Energy gap
- U2SnRh2: 0 eV
- SnB2O3F2: 5.1 eV
- Na3Sn2ClF6: 3.88 eV
- Sn3N4: 1.55 eV
- Cu2ZnSnS1.84Se2.16: 1.27 eV
- CsSn2Br5: 3.3 eV
- Si0.068Ge0.916Sn0.016: 0.71 eV
- Cs2Sn2Br3I3: 1.56 eV
- Sn3Se5S: 1.41 eV
- ScPd2Sn: 0 eV